Pb4SeBr6 is a semiconductor whose band gap is 1.6 eV. Protactinium (Pa) has a band gap of 0 eV. It is a metal. La6Ni6P17 has a band gap of 0 eV. It is a metal. BiPO4 (P21/c)'s band gap is about 3.85 eV. Zn2PN3 has a band gap of 3.7 eV. $E_g$(magnesium germanium phosphide (MgGeP2)) = 2.0 eV. $E_g$(nickel phosphorus triselenide) = 1.2 eV. The accepted value for the band gap of cadmium tin diphosphide is 1.17 eV. LiMgP0.83V0.17O4 has a 3.9 eV band gap. Potassium pentadecaphosphide has a 1.8 eV band gap.